CdI2 has a wider band gap (3.5 eV) than ZnCd2Se3 (1.99 eV). Another example is CdAlInS4, with a band gap of approximately 3.2 eV. Rb2Cd(SeO3)2's band gap is around 4.75 eV.